composition	unit cell (measured)
PrAgAs2 (Pnma, powder)	c = 4.078 Å
Nd2Ni2Cd (P4/mbm)	a = 7.509 Å, c = 3.783 Å
Sc6IrTe2 (P-62m, polycrystal, 295 K)	a = 7.691 Å
UGeS (P4/nmm, powder)	c = 8.323 Å